Neodymium sesquisulfide is characterized by a gap of around 2.65 eV.

What is the gap of NdPt3Si? It has none, as it is a metal.

For dineodymium triselenide (Nd2Se3), the gap is about 1.6 eV.

What is the gap of neodymium monoselenide? It has none, as it is a metal.

Neodymium ferrite (NdFeO3) exhibits a gap of approximately 2.06 eV.

What is the gap of neodymium indium oxide? It is 4.13 eV.